Band gap
- AuZn: 0 eV
- AuSn2: 0 eV
- Zr3Au: 0 eV
- Yb3In3Ge2Au: 0 eV
- Au5Ba: 0 eV
- ScAlAu2: 0 eV